Sr₂GeSe₄ is characterized by a band gap of around 2.0 eV. It takes about 2.2 eV to lift an electron across the band gap of CsSmGeSe₄. Copper tantalum selenide exhibits a band gap of 2.35 eV. Tungsten(IV) selenide is a semiconductor with a band gap of 1.2 eV. $E_g$(calcium selenide) = 3.85 eV. KCu₄Se₃ has no band gap: it is a metal. Copper zinc silicon selenide (Cu₂ZnSiSe₄) is a semiconductor. Its band gap is 2.2 eV. The conduction band of PbSe0.5Te0.5 lies 0.3 eV above its valence band. SmMo₆Se₈ is a metal ($E_g$ = 0 eV). Hafnium diselenide (HfSe₂) is a semiconductor. Its band gap is approximately 1.13 eV.